Bandgap
- KZn2BO3Cl2: 6.39 eV
- molybdenum monoboride (MoB): 0 eV
- vanadium monoboride: 0 eV
- dimanganese boride (Mn2B): 0 eV
- yttrium tetraboride: 0 eV
- ruthenium diboride: 0 eV